What is the band gap of SbSn? It has none, as it is a metal. Another example is NaSn0.5Mn0.5S2, with a band gap of 0.7 eV. The conduction band of Ba3Sn0.87Bi2.13Se8 lies about 0.79 eV above its valence band. Cu₂BaSnSeS₃ is a semiconductor. Its band gap is 1.8 eV.